Ba3(VO4)2's bandgap is approximately 3.8 eV.

The bandgap in Ba2As1.25Bi0.75Se5 amounts to around 1.37 eV.

Ba4In8Sb16's bandgap is about 0.1 eV.

$E_g$(BaBi4Ti4O15) = 3.3 eV.

Another example is Ba2YGaTe5, with a bandgap of 1.08 eV.

Ba3In2O6 ($E_g$ = 2.8 eV) is a semiconductor.